For LaMnPO, the band gap is approximately 1.0 eV. CeClO possesses a band gap of about 3.05 eV. For CuAl0.5Ga0.5O2, E_g = 2.84 eV. With a band gap of about 3.6 eV, magnesium dititanate is a wide-gap material. Sr0.93La0.07TiO3 is a wide-gap material with a band gap of 3.15 eV. Lithium metavanadate is characterized by a band gap of 3.1 eV.